| formula | value [GPa], measured |
|---|---|
| Cs(OsO3)2 (Fd-3m): Approximate pressure above which cubic CsOs2O6 gives way at low temperature to a 'collapsed' phase with a reduced superconducting Tc, with no intermediate phase (inferred from resistivity, not from diffraction) | 9 |
| NaFe2As2 (I4/mmm, powder, tetragonal to collapsed tetragonal, 300 K): T to CT isostructural transition | 4 |
| TePb (Fm-3m): Critical hydrostatic pressure at which the band gap of rock-salt PbTe, narrowing under compression, closes to zero | 3 |
| Bi2Fe4O9 (Pbam, orthorhombic Pbam to Pbnm, 300 K): Pbam to Pbnm with doubling of c | 7 |
| Ca (Fm-3m, powder): Initial resistance of fcc Ca to volume compression, K0 = -V dP/dV at zero pressure (positive: the cell shrinks as pressure rises), from a third-order Birch-Murnaghan fit of volume against pressure at room temperature, fitted together with K' = 3.22 | 17.4 |
| InTe (Fm-3m): Approximate pressure of the first-order transition of rock-salt (B1) InTe to the CsCl-type (B2) structure on compression | 15 |
| InN (P63mc): Experimental pressure of the wurtzite-to-rocksalt transition of InN on compression | 12.1 |
| Sc (P63/mmc, polycrystal, 297 K): Pressure at which hcp Sc (Sc-I) transforms to Sc-II on compression at 297 K, without a pressure medium | 23 |
| Sr(FeAs)2 (I4/mmm, powder, 295 K): Bulk modulus, extrapolated to zero pressure, of collapsed tetragonal SrFe2As2, from a Birch-Murnaghan fit to the fall of cell volume between 11 and 19.5 GPa at room temperature (V0 = 180.8 A^3, B' = 2.51) | 89.57 |
| Li2CO3 (C2/c, powder): Hydrostatic pressure (compressive, not biaxial strain) at which monoclinic C2/c Li2CO3 begins its first-order transition to the hexagonal P63/mcm phase, on raising the pressure at room temperature | 8.5 |
| CuSbS2 (Pnma, along c): Axial modulus K0c for the shortening of the c axis (14.51 A) of Pnma CuSbS2 under hydrostatic pressure up to 10.7 GPa, from a third-order Birch-Murnaghan fit with K' = 15 (volume-like convention: linear compressibility is 1/(3 K0c)) | 33 |
| Xe (P63/mmc): Upper end of the pressure range (121 to 138 GPa) in which compression closes the band gap of hcp xenon, seen as a change from semiconducting to metallic resistance. The load is pressure, not biaxial strain | 138 |
| FeS (P-62c, hexagonal troilite to orthorhombic MnP type, 300 K): troilite P-62c to MnP-type Pnma | 3 |
| CaF2 (Fm-3m, 300 K): Pressure at which fluorite (Fm-3m) CaF2 transforms to the cotunnite (Pnma) phase on compression at 300 K in an argon medium (on decompression the Pnma phase persists down to 5 GPa) | 9.6 |
| YS (Fm-3m, powder): Zero-pressure bulk modulus of rock-salt YS, -V dP/dV, from the shrinking of its cell volume under pressure up to 23 GPa (Birch-Murnaghan fit with the pressure derivative fixed at 4; uncertainty 5 GPa) | 93 |
| MnSe (Fm-3m, powder, rock salt cubic to hexagonal, 300 K): partial cubic to hexagonal transformation on compression | 12.2 |